Measured properties

compound	value (experimental) [eV/atom]
Co (Fm-3m): Formation (mixing) energy of the disordered fcc (A1) Co-Pt solid solution with 50 at.% Pt, per atom, relative to the pure metals (negative means mixing is exothermic); quoted experimental value	-0.1
Cu (Fm-3m, 1350 K): Mixing enthalpy of disordered fcc Cu with 10 at.% Pd at 1350 K, per atom of alloy, relative to pure solid Cu and Pd (negative is exothermic)	-0.04358